| Compound | Eg (eV) |
|---|---|
| Ca3V2O8 | 3.55 |
| CaBi2Nb2O9 | 3.46 |